Measured properties

According to lab measurements, CCl4 (C2/c, counting all five atoms of each molecule, from the heat capacity's T³ term, on a sample frozen in place) has a Debye temperature of 175 K.

In the laboratory, LaSr0.5Ba0.5NiO4 (I4/mmm, calorimetric) shows a Debye temperature of 368 K.

According to lab measurements, TaV2 (Fd-3m, polycrystal, elastic) has a Debye temperature of 295 K.

In the laboratory, Mo0.7Re0.3 (Im-3m, calorimetric) shows a Debye temperature of 395 K.

According to lab measurements, CeFe9Si4 (I4/mcm, polycrystal, calorimetric) has a Debye temperature of 406 K.

In the laboratory, ThRhIn5 (P4/mmm, tetragonal HoCoGa5-type, calorimetric) shows a Debye temperature of 179 K.

In the laboratory, Re (P63/mmc) shows a Debye temperature of 430 K.

In the laboratory, Hf4Ta (P63/mmc, calorimetric) shows a Debye temperature of 164.7 K.

According to lab measurements, Cd2Os2O7 (Fd-3m, pyrochlore, calorimetric) has a Debye temperature of 463 K.

According to lab measurements, Ce3Bi4Pt3 (I-43d, cubic I-43d, calorimetric) has a Debye temperature of 200 K.

In the laboratory, Ca2Cu6P5 (I4/mmm, from the heat capacity's T³ term, on a polycrystal) shows a Debye temperature of 265 K.

According to lab measurements, HfNbTi (Im-3m, calorimetric) has a Debye temperature of 190 K.

In the laboratory, Mg3Bi2 (P-3m1, calorimetric) shows a Debye temperature of 175 K.

According to lab measurements, Ba3ZnTa2O9 (P-3m1, polycrystal, calorimetric) has a Debye temperature of 339 K.

In the laboratory, La2Ru5B4 (Fmmm, ceramic, Sr2Rh5B4-type orthorhombic, calorimetric) shows a Debye temperature of 369 K.

In the laboratory, BaMn1.6Fe0.4As2 (I4/mmm, calorimetric) shows a Debye temperature of 265 K.

In the laboratory, Bi (R-3m) shows a Debye temperature of 120 K.

In the laboratory, ZrFe2 (Fd-3m, polycrystal, elastic) shows a Debye temperature of 432 K.

In the laboratory, AlN (P63mc, elastic) shows a Debye temperature of 967 K.

According to lab measurements, Pa (I4/mmm) has a Debye temperature of 185 K.

In the laboratory, K0.95Ni1.86Se2 (I4/mmm, tetragonal ThCr2Si2-type, calorimetric) shows a Debye temperature of 209 K.

In the laboratory, TaSe1.65Te0.35 (R3m, 3R polytype, calorimetric) shows a Debye temperature of 184 K.

In the laboratory, Ni (Fm-3m, elastic) shows a Debye temperature of 474 K.

According to lab measurements, LaSiIr (P213, polycrystal, calorimetric) has a Debye temperature of 205 K.